Band gap
- chromium monoantimonide (CrSb): 0 eV
- chromium silicon telluride (CrSiTe₃): 0.4 eV
- CsHgSbSe₃: 1.65 eV
- CsNbWO₆: 3.5 eV
- Cs₂TiAg₂S₄: 2.44 eV
- Cs₃ZnI₅: 4.33 eV
- CsSnI₂Br: 1.4 eV
- CsCdInTe₃: 1.78 eV
- Cs₂LiVO₄: 3.7 eV
- Cs₂TiI₂Br₄: 1.38 eV